| compound | value [fraction of tetrahedral sites], measured |
|---|---|
| MnIn2O4 (Fd-3m, powder, 295 K): In-on-Mn antisite population: fraction of the tetrahedral 8a (Mn) sites occupied by In (degree of inversion, about 0.08) in as-made, slightly In-deficient MnIn2O4 powder of refined composition Mn1.12In1.88O4; a site occupancy, not an energy | 0.076 |